Reported measurements

compound	unit cell (experimental)
C20H14N2O2 (P-1, 293 K)	a = 7.473 Å, b = 8.323 Å, c = 13.124 Å
C6H14N8NiO2 (P21/c, 100 K)	a = 5.438 Å, b = 6.677 Å, c = 15.437 Å
KTeF5 (Pbcm)	a = 4.735 Å, b = 9.209 Å, c = 11.227 Å, 17.48 Å³ per atom
Na5AlO4 (Pbca)	a = 5.894 Å, b = 17.87 Å, c = 10.095 Å, 13.29 Å³ per atom
CdTe (F-43m)	a = 6.477 Å
Na3Ce2C4O12F (P63/mmc)	a = 5.061 Å, c = 22.82 Å, 11.51 Å³ per atom
Li4B4Al3O12Cl (F-43c, cubic boracite, 297 K)	a = 12.984 Å
Ta2Ni3S8 (Pbam)	a = 10.078 Å, b = 14.092 Å, c = 3.314 Å, 18.10 Å³ per atom
Ca0.5Sr0.5MoO4 (I41/a, nanostructure)	a = 5.331 Å
Na2CdGe2S6 (Cc, 293 K)	23.93 Å³ per atom
LuAlB4 (Pbam, 298 K)	a = 5.905 Å, b = 11.444 Å, c = 3.51 Å
Fe2As (P4/nmm)	c = 5.965 Å
GdRuGe (Pnma)	a = 7.093 Å, b = 4.429 Å, c = 7.233 Å
C8H8N2O3S (P-1, 293 K)	10.17 Å³ per atom
EuPd2As2 (I4/mmm, powder, ThCr2Si2-type, collapsed tetragonal, 300 K)	a = 4.33 Å, c = 10.17 Å
Na6Sn2Se7 (C2/c)	28.09 Å³ per atom